PbFe0.5Nb0.5O3
Band gap: 2.67 eV

V2O5
Band gap: 2.24 eV